The bandgap of Cs2NaBiCl6 is 3.42 eV.

The bandgap of Na3BiO4 (2.61 eV) is narrower than that of Na2W4O13 (3.1 eV).

The bandgap in NaYbS2 amounts to about 2.7 eV.